LiGa0.55In0.45Te2's bandgap is 1.84 eV. Another example is AgGaO2 (β), with a bandgap of approximately 2.18 eV.